Table 9. Band gap of some solids
Material	E_g (eV)
GdCrO3	3.21
Zn3Ta2O8	4.5